The gap is 0 eV for B2LaRh3, 0.7 eV for RhTeCl, 0 eV for Nb3Rh, 0 eV for PrRh2Si2, 0 eV for Rh3Bi14 and 0 eV for GeRh.